Values from experiment

Task: give the experimental result for K(CoSe)2 (I4/mmm, powder).
Answer: unit cell c = 13.695 Å

Task: give the experimental result for CaCu2O3 (Pmmn).
Answer: unit cell a = 9.946 Å, b = 4.079 Å, c = 3.46 Å

Task: give the experimental result for KHCO3 (P21/c).
Answer: unit cell 12.80 Å³ per atom

Q: What unit cell has been measured for PH6NO4 (P212121)?
A: a = 7.5 Å, b = 7.5 Å, c = 7.549 Å, 8.85 Å³ per atom.

Q: What unit cell has been measured for C5H11O5NS (P-1, 115 K)?
A: 8.80 Å³ per atom.

Q: What unit cell has been measured for RbGeCl3 (P21/m)?
A: a = 7.988 Å, b = 6.941 Å, c = 5.8 Å.

Q: What unit cell has been measured for RbCaH3 (Pm-3m)?
A: a = 4.547 Å, 18.80 Å³ per atom.

Q: What unit cell has been measured for K2CeSi6O15 (C2/c)?
A: 14.03 Å³ per atom.